How wide is the forbidden gap in AgAlO₂? It's approximately 2.95 eV. The accepted value for the forbidden gap of CuAlBrCl₃ is 4.39 eV. With a forbidden gap of about 3.72 eV, AlH₃ is a wide-gap material. What is the forbidden gap of CePd₅Al₂? It has none, as it is a metal. Y₄AlSiNO₈ is a wide-gap material whose forbidden gap is 4.56 eV. AlF₃ is known to have a forbidden gap of 11.0 eV. It takes 0.94 eV to lift an electron across the forbidden gap of Al0.2Ga0.8Sb. What is the forbidden gap of VNi₂Al? It has none, as it is a metal. What is the forbidden gap of Ce₃Al₁₁? It has none, as it is a metal. (Al0.11Ga0.89)2O3 has a forbidden gap of 4.88 eV.